Hg₃AsS₄Cl exhibits an energy gap of around 2.41 eV.

$E_g$(Hg₄BiSe₂Cl₅) = 2.53 eV.

Going from HgCr₂S₄ to HgIn₂S₄, the energy gap rises from 1.4 eV to 2.0 eV.

Hg₄Na has an energy gap of 0 eV. It is a metal.

The energy gap of Cd0.2995Hg0.7005Te is 0.23 eV.

For SrHgSnS₄, $E_g$ = 2.72 eV.

The conduction band of Hg₂Ta₂O₇ lies about 1.8 eV above its valence band.

The energy gap in Ag₂HgSnS₄ amounts to 1.38 eV.

KHgSb's energy gap is 0.2 eV.